For ZnGeGaN3, Eg = 3.03 eV.

For GeS, Eg = 1.65 eV.

Li3Ge3Se6 (Eg = 2.08 eV) is a semiconductor.

The energy gap in Cu1.92Zn0.98Ge0.18Si0.85Se4 amounts to about 1.95 eV.